Table 5. Bandgap of some solids
Material	E_g (eV)
KPb₂C₂O₆F	3.9
K₂PdC₂	2.55
ThC₂	0
C₂₄H₂₆N₂O₂S₂	2.74